For YRh3B, the band gap is zero.

YB2Ru3 has no band gap: it is a metal.

B4NdRh4 is metallic, so its band gap is 0 eV.

Terbium dodecaboride is a metal, with no band gap.

$E_g$(boron carbide) = 2.09 eV.

Hafnium monoboride is a metal, with no band gap.

For silicon triboride (SiB3), $E_g$ = 2.0 eV.

For B4Ir4Tm, the band gap is zero.

Boron monosulfide is characterized by a band gap of 3.1 eV.

What is the band gap of copper(II) metaborate (CuB2O4)? It is 4.0 eV.